DyVO₄ is a wide-gap material. Its forbidden gap is around 3.72 eV.

Ge(SeO₃)₂ is characterized by a forbidden gap of around 5.27 eV.